LaTe3
Band gap: 0 eV

LaBr3
Band gap: 5.3 eV